The gap is 0 eV for Ir2Ga9, 1.93 eV for TlGaSe2, 2.2 eV for GaP0.8As0.2 and 0 eV for UPtGa5.